| Compound | Band gap (eV) |
|---|---|
| Cs₂PtBr₆ | 1.88 |
| AsSBr | 2.5 |
| Pb3.0SBr1.2I2.8 | 2.26 |
| BaBrF | 8.3 |
| Cs2SnCl4.25Br1.75 | 3.77 |
| CsSnBr0.99Cl2.01 | 2.42 |